Laboratory data

As measured, LiMgN (Fm-3m) is found to have a band gap of 3.3 eV. Al0.66Ga0.34N (F-43m, picosecond ultrasonics) was studied experimentally, and its band gap equals 4.8 eV. As measured, RbBr (Fm-3m) is found to have a band gap of 7.2 eV. TaCu3S4 (P-43m, film, 275 nm, optical transmission and reflection) was studied experimentally, and its band gap equals 2.8 eV.